Measured properties

ZnSe (P63mc): Upper limit (the experimental uncertainty; no change was detected) on the change, in either direction, of the nearest-neighbour Mn–Se and Zn–Se bond lengths with Mn content in Zn1-xMnxSe, by EXAFS at room temperature and 77 K: each bond keeps its own length, Mn–Se the longer, in wurtzite crystals with x = 0.35 and 0.57 and in a zinc-blende one with x = 0.15 by measurement -> value 0.01 Å
TiSe2 (P-3m1, 110 K): Stacking-axis lattice constant c of 1T-TiSe2 under 3.12 GPa of hydrostatic pressure at 110 K, down from 6.0082 Å at 0 GPa and 300 K (the drop includes thermal contraction) by measurement -> value 5.7481 Å
ZrSiO4 (I41/amd, 296 K): Lattice constant c at a hydrostatic pressure of 8.465 GPa and room temperature, down from 5.98228 Å at ambient pressure by measurement -> value 5.9335 Å
In (I4/mmm, powder, 78 K): Basal edge a of the face-centred tetragonal cell (√2 times the I4/mmm a) of indium with 2 at.% Bi at 78 K; c/a rises with Bi content (1.09283 here) by measurement -> value 4.553 Å
In (I4/mmm, powder, 78 K): Basal edge a of the face-centred tetragonal cell (√2 times the I4/mmm a) of indium with 3 at.% Bi at 78 K; c/a rises with Bi content (1.09641 here) by measurement -> value 4.5533 Å
Al2CdS4 (I-4, powder, along a, 300 K): Lattice constant a of defect-chalcopyrite CdAl2S4 under 9.9 GPa of hydrostatic pressure (not biaxial strain), down from 5.541 Å at 1 atm by measurement -> value 5.252 Å
Mn3Al10 (P63/mmc): Distance from the 12-fold (2a) Al/Si site to its six Mn neighbours in Mn3Al9Si (one Al in ten replaced by Si; Al and Si not told apart by experiment), shortened from 2.53 Å in Si-free Mn3Al10 by measurement -> value 2.48 Å
V5S8 (C2/m, 293 K): Mean Fe–S bond length in FeV4S8 (V5S8 with one V in five replaced by Fe), averaged over the distances listed for both Fe sites; the source gives 2.390 Å for the mean V–S bond of undoped V5S8 by measurement -> value 2.3673 Å